Table 9. Band gap of some solids
Material	Eg (eV)
BMo2	0
Mo3P	0
ZrMo2	0
Mo8Ga41	0